How wide is the band gap in Tl2In2SeS3? It's 2.19 eV. TlMo6O17 has a band gap of 0 eV. It is a metal. How wide is the band gap in TlSbP2Se6? It's about 1.68 eV. How wide is the band gap in Tl2GeTe5? It's 0.17 eV. What is the band gap of UTl3? It has none, as it is a metal. The band gap in Tl3VS4 amounts to 1.8 eV.